Reported measurements

| composition | unit cell, experimental |
|---|---|
| K8TeP8H10O32 (P-1) | 13.4 Å³ per atom |
| CsFeS2 (Immm) | a = 5.42 Å, b = 7.13 Å, c = 11.92 Å, 28.8 Å³ per atom |
| YVO4 (I41/amd, zircon, 293 K) | a = 7.12 Å, c = 6.29 Å |
| Nd3SiS6Cl (Pnma) | a = 12.4 Å, b = 10.36 Å, c = 16.16 Å, 23.6 Å³ per atom |
| Dy2Be2GeO7 (P-421m, powder, 295 K) | c = 4.8 Å |
| RuS1.96 (Pa-3) | a = 5.62 Å |
| Cd2Sb2O7 (Fd-3m, powder) | a = 10.26 Å |
| Ga2O3 (Ia-3, film) | a = 9.26 Å |
| GdLaNi7 (P63/mmc, hexagonal 2H, Ce2Ni7-type) | a = 5.02 Å, c = 24.42 Å |
| SrAgSb (P63/mmc) | a = 4.76 Å, c = 8.53 Å, 27.9 Å³ per atom |
| BaNpO3 (Pm-3m) | a = 4.38 Å |
| Ti2Ni (Fd-3m) | a = 11.32 Å, 15.1 Å³ per atom |
| Cu4As2O9 (P-1) | 12.0 Å³ per atom |
| SrNi2As2 (I4/mmm, ThCr2Si2-type collapsed tetragonal, 300 K) | a = 4.15 Å, c = 10.23 Å |
| V5O9 (P-1) | a = 5.47 Å, b = 7.01 Å |
| CsMgAlF6 (Fd-3m) | a = 10.04 Å |
| W6CCl15 (P21/c, 293 K) | 22.7 Å³ per atom |
| DyNiSb (F-43m) | a = 6.31 Å, 20.9 Å³ per atom |
| LiUAsH8O10 (P4/n) | a = 7.1 Å, c = 9.19 Å, 11.0 Å³ per atom |
| LaSb (Fm-3m) | a = 6.47 Å, 33.9 Å³ per atom |
| TiRuP (P-62m, powder) | a = 6.33 Å |
| AlAg2 (P63/mmc) | a = 2.89 Å |
| TbGa1.18Si0.82 (I41/amd, 120 K) | a = 4.09 Å |
| FeSb2 (Pnn2) | a = 5.83 Å, b = 6.54 Å, c = 3.2 Å, 20.3 Å³ per atom |